K₂PdC₂ is a semiconductor. Its energy gap is around 2.55 eV. ScPdSb has an energy gap of 0.23 eV.